Table 5. Band-gap energy of some solids
Material	Eg (eV)
KAgTeS₃	2.4
copper ditelluride	0
Cd0.2995Hg0.7005Te	0.23
Se0.5Te0.5	0.75